Table 7. Band gap of some solids
Material	$E_g$ (eV)
Mg3(VO4)2	3.85
MgZn3Te4	2.4
LiMgN	3.3
BaMg3SiN4	4.0
Mg2Ge0.8Si0.2	0.71
Hg2Mg	0